The band gap of Ba2YTaO6 is about 4.6 eV. It takes around 2.63 eV to lift an electron across the band gap of BaCrO4. What is the band gap of CuBaSiTe3? It is 1.65 eV. Ba2Mg(BO2)6 is an insulator. Its band gap is approximately 6.97 eV.